Sb0.4Bi0.6SeI
Energy gap: 1.34 eV

Bi₂GaNbO₇
Energy gap: 2.75 eV

bismuth thiochloride (BiSCl)
Energy gap: 1.89 eV

BaBiTe₃
Energy gap: 0.26 eV

Bi2Mo0.94W0.06O6
Energy gap: 2.56 eV

bismuth pyrotitanate
Energy gap: 3.0 eV

bismuth calcium niobate
Energy gap: 3.46 eV

Mg3Sb1.2Bi0.8
Energy gap: 0.24 eV

SrFBiS₂
Energy gap: 1.07 eV

bismuth titanium niobate (Bi₃TiNbO₉)
Energy gap: 3.1 eV